{"formula": "Mn4Al11 (P-1): Site preference of Cr substituting for Mn in Mn4Al11: refined Cr occupancy of metal site M2 (0.857, 0.403, 0.700) in Mn2.26Cr1.74Al11, where 43.5% of the Mn is replaced. It is above the random value of 0.435, so Cr slightly prefers this site", "source": "lab-measured", "value [Cr fraction of the site]": 0.51}